The energy gap of CsIO3 is approximately 4.2 eV.

BeAl2O4 is an insulator with an energy gap of around 9.0 eV.

For Nb2SnO6, the energy gap is 2.3 eV.

How wide is the energy gap in Nb8Cu2O21? It's approximately 1.65 eV.